C₂H₈CdI₂N₄S₂ is a wide-gap material. Its band gap is around 3.83 eV.

With a band gap of 3.39 eV, MoH₂Te₂O₈ is a wide-gap material.

The accepted value for the band gap of C₇H₈N₂O₂ is 2.49 eV.

Take the band gap of dimagnesium cobalt pentahydride (Mg₂CoH₅) to be about 2.0 eV.

Titanium(II) hydride (TiH₂) has a band gap of 0 eV. It is a metal.

For C₅H₆ClN₃O₂, E_g = 2.87 eV.

Going from SiH0.8O0.1Cl0.1 to Cu₆Si₆O₂₄H₁₂, the band gap rises from 2.53 eV to 3.8 eV.

The valence and conduction bands of SiHO0.14 are separated by 2.47 eV.

For C₁₆H₂₂Br₆F₂N₂Sn, E_g = 2.58 eV.